Ca₃Mn₂O₇
Band gap: 1.29 eV

Ca0.999Eu0.001MgSi2O6
Band gap: 7.9 eV